| Compound | E_g (eV) |
|---|---|
| Ba2GdInSe5 | 2.24 |
| barium difluoride (BaF2) | 10.59 |
| barium indate | 2.94 |
| Be5Os | 0 |
| MoBe12 | 0 |
| beryllium silicate (Be2SiO4) | 8.5 |
| beryllium aluminum oxide (BeAl2O4) | 9.0 |
| NbBe12 | 0 |
| beryllia | 10.6 |
| Nb3Be | 0 |